La4Ti3O12 is a wide-gap material with an energy gap of approximately 3.9 eV. PtTi3 has an energy gap of 0 eV. It is a metal. Bi3TiNbO9 exhibits an energy gap of 3.1 eV. The valence and conduction bands of MgTi2O5 are separated by 3.6 eV. Cs2Sn0.25Ti0.75Br6 is a semiconductor whose energy gap is 1.81 eV. ThNF possesses an energy gap of about 3.0 eV.